Table 6. Band gap of some solids
Material	Eg (eV)
VI3	0.7
Cs2Sn2IBr5	1.71
ZnIn2S4 (hexagonal)	2.29
EuPdIn	0